Table 3. Gap of some solids
Material	Eg (eV)
NaB3P2S10	3.42
Pa	0
PbO (tetragonal)	1.9
Cs4PbCl6	4.37